formula, source, direction of the moments
"NdSi2Rh2 (I4/mmm, of the Nd moments, at 4.2 K, by neutron diffraction, on a polycrystal, for Nd)", measured, along c
"TbTiGe (I4/mmm, of the Tb moments, by neutron diffraction, on a powder, for Tb)", measured, along c
"UMn2Ge2 (I4/mmm, at a low temperature, by pulsed-field magnetisation, on a single crystal)", measured, along c
"ErCl3 (C2/m, down to 45 mK, by neutron diffraction, on a powder and a single crystal)", measured, in the plane of the honeycomb layers
"CrSiTe3 (R-3, below 33.2 K, by neutron diffraction, on a single crystal)", measured, along c
"Li2MnO3 (C2/m, at 10 K, by neutron diffraction, on a single crystal)", measured, nearly perpendicular to the honeycomb layers
K2CuF4 (Cmce), measured, "in the plane of the layers, perpendicular to the 12.7 Å axis"
"CsCrF4 (P-62m, in a nearly 120° pattern, by neutron diffraction, on a powder)", measured, in the basal plane